Consider Bi2MoO6, which has a band gap of about 2.7 eV.

Take the band gap of CuTaO3 to be 2.23 eV.